Table 5. Band gap of some solids
Material	Eg (eV)
boron monosulfide	3.1
YbAlB4	0